Ba3ScInO5Cu2S2
Bandgap: 2.41 eV

PbIn6Te10
Bandgap: 1.08 eV

Al0.44In0.56P
Bandgap: 2.33 eV

Cs2In2Cl6
Bandgap: 3.0 eV